Si3(BiO3)4
Bandgap: 4.35 eV

AgBi(PS3)2
Bandgap: 1.7 eV

Bi(BO2)3
Bandgap: 4.55 eV

Bi12SiO20
Bandgap: 3.25 eV

MgBi2O6
Bandgap: 1.8 eV

CaBi4Ti4O15
Bandgap: 3.36 eV